Lanthanum dicarbide (LaC2) has an energy gap of 0 eV. It is a metal. YFe2SiC is a metallic conductor, and has no energy gap. Chromium aluminium carbide (Cr2AlC) is a metal, with no energy gap. The valence and conduction bands of AgCNO are separated by approximately 4.0 eV.